GdPdBi's band gap is 0.08 eV.

Pd₅P₂ is metallic, so its band gap is 0 eV.

For PdSn, the band gap is zero.

ScPdSi is a metal, with no band gap.

What is the band gap of PdTe? It has none, as it is a metal.

For Pd0.5Co0.5, the band gap is zero.